Measured properties

Measurements on PrO2 (Fm-3m) yield a pressure derivative of the bulk modulus of 4.8.

By experiment, one obtains for BaFe2As2 (I4/mmm, at 300 K, by high-pressure x-ray diffraction, on a powder) a pressure derivative of the bulk modulus of 3.9.